Sr₂ScO₃CuS's energy gap is approximately 3.17 eV. Zr2.86N3.52O0.48 has an energy gap of 1.75 eV.